Another example is Cu2PHO5, with a band gap of 3.2 eV.

CrAg(PS3)2 has a 1.32 eV band gap.

Nickel(II) phosphate is a wide-gap material with a band gap of about 4.74 eV.

Cadmium tin phosphide is known to have a band gap of 1.17 eV.

Going from zinc silicon phosphide to C22H18NPCuI, the band gap rises from 2.1 eV to 2.3 eV.